beryllium selenide (BeSe)
Forbidden gap: 4.2 eV

Dy4O4Se3
Forbidden gap: 1.32 eV

Ag2BaSiSe4
Forbidden gap: 1.83 eV

Cu2GeS2.4Se0.6
Forbidden gap: 1.57 eV

PbMo6Se8
Forbidden gap: 0 eV

Na4MgGe2Se6
Forbidden gap: 2.53 eV